Li₂SnTeO₆ is known to have a band gap of 4.0 eV.

Cu₂FeSnS₄ is a semiconductor. Its band gap is around 1.5 eV.

Tl₄Sn₅S₁₂ (E_g = 1.51 eV) is a semiconductor.

The band gap of Cs₂CdSn₃Se₈ (2.16 eV) is narrower than that of Bi₁₂SnO₂₀ (2.86 eV).

Consider SnS0.3Se0.7, which has a band gap of 0.91 eV.

For ZnSnAs₂, E_g = 0.7 eV.

Take the band gap of RbSmGeSe₄ to be approximately 2.2 eV.

Take the band gap of SmNbO₄ to be 4.95 eV.

SmInO₃ is known to have a band gap of 4.12 eV.